Table 5. Band gap of some solids
Material	Eg (eV)
Sm	0
Sm2CuO4	1.2
Sm2Te3	0.7
SmFeO3	2.06
Sm2Mn3Sb4S12	1.5
Sm4GaSbS9	2.23